Zn2TiO4 (P4322, powder) was studied experimentally, and its unit cell equals a = 6.007 Å, c = 8.415 Å.
As measured, Ta5Si3 (I4/mcm) is found to have a unit cell of a = 6.503 Å, c = 11.849 Å.
LuInRh (Pnma) was studied experimentally, and its unit cell equals a = 6.903 Å, b = 4.131 Å, c = 8.482 Å, 20.16 Å³ per atom.
As measured, C2H9O8N11 (C2/c, 85 K) is found to have a unit cell of 9.15 Å³ per atom.
LaNi4.75Al0.25 (P6/mmm) was studied experimentally, and its unit cell equals a = 5.027 Å, c = 3.995 Å.
As measured, C22H7F5O2S3 (P21/c, 200 K) is found to have a unit cell of a = 6.248 Å, b = 40.288 Å, c = 7.774 Å.
YbIrSb (Pnma) was studied experimentally, and its unit cell equals c = 7.813 Å.
GeO2 (P42/mnm) was studied experimentally, and its unit cell equals a = 4.407 Å, c = 2.862 Å, 9.26 Å³ per atom.
As measured, SiO2 (P41212) is found to have a unit cell of a = 4.978 Å, c = 6.948 Å.
As measured, H4CS2N2O4F2 (Pna21, 100 K) is found to have a unit cell of a = 11.286 Å, b = 10.985 Å, c = 10.588 Å, 10.94 Å³ per atom.
Ba2CoGe2O7 (P-421m, tetragonal, isostructural to Ba2CuGe2O7, 10 K) was studied experimentally, and its unit cell equals a = 8.41 Å, c = 5.537 Å.
Cs2Hg3Ge2S8 (P-1) was studied experimentally, and its unit cell equals c = 9.164 Å.
As measured, YMnO3 (P63cm, hexagonal, 300 K) is found to have a unit cell of a = 6.138 Å, c = 11.405 Å.
TbAsO4 (I41/amd) was studied experimentally, and its unit cell equals a = 7.105 Å, c = 6.336 Å, 13.33 Å³ per atom.
As measured, H2C2BrN3 (Pbca, 296 K) is found to have a unit cell of a = 8.21 Å, b = 9.94 Å, c = 10.638 Å, 13.56 Å³ per atom.
PrFe4P12 (Im-3, 300 K) was studied experimentally, and its unit cell equals a = 7.812 Å.